What is the band gap of RuP4? It is about 0.38 eV.

BaPS3 ($E_g$ = 4.3 eV) is a wide-gap material.